Laboratory data

Measurements on C5H5NICl (P21/c, 298 K) yield a unit cell of 14.23 Å³ per atom.
Measurements on ScH4NF4 (Pnma, 93 K) yield a unit cell of a = 13.503 Å, b = 7.862 Å, c = 8.088 Å, 10.73 Å³ per atom.